Another example is V5O9, with a band gap of approximately 0.2 eV. Y2Mo4O15 is characterized by a band gap of about 3.5 eV.